The band gap of CeNiGe3 is 0 eV, as it is metallic. Hf2Ge has a band gap of 0 eV. It is a metal. GeSnS3 (E_g = 2.23 eV) is a semiconductor. GeS0.15Se0.85 is a semiconductor. Its band gap is approximately 1.21 eV. The valence and conduction bands of Li0.2Zn0.8Ge1.2Ga0.8N3 are separated by 3.16 eV. The band gap of SrPd2Ge2 is 0 eV, as it is metallic. CoGeTe possesses a band gap of approximately 0.6 eV. K2Cu2GeS4 exhibits a band gap of 2.3 eV. The band gap of Ba3GeS5 is 3.0 eV. HfGe2 has no band gap: it is a metal.